HfS0.51Se1.49 is a semiconductor with a band gap of about 1.35 eV.

HfV₂ has no band gap: it is a metal.

$E_g$(SrAlSiH) = 0.63 eV.

C₁₄H₈S₂ is characterized by a band gap of 3.25 eV.

The band gap in NH₄H₂PO₄ amounts to 6.8 eV.

YH₃ ($E_g$ = 2.45 eV) is a semiconductor.

For Cu₆Si₆O₂₄H₁₂, $E_g$ = 3.8 eV.

C₁₄H₁₀'s band gap is approximately 3.9 eV.

Cs4HgSe4HO0.5 is a semiconductor with a band gap of 1.7 eV.

How wide is the band gap in C₄H₄N₆O₅? It's 2.45 eV.